Osmium sesquisilicide has a 2.3 eV gap.

For SiBiTe₃, Eg = 0.25 eV.

LaPtSi has a gap of 0 eV. It is a metal.

NbSiAs is a metal (Eg = 0 eV).

Y6Si2.5S14 is a semiconductor whose gap is approximately 2.4 eV.

Another example is Ru₂Si₃ (orthorhombic), with a gap of 1.08 eV.